Some typical values of the band gap are 0 eV for MoB, 2.85 eV for Bi2O2(BO2(OH)), 5.33 eV for Zn2BHO4, 0.5 eV for B6Si, 1.0 eV for SrB6 and 0 eV for ErB4Rh4.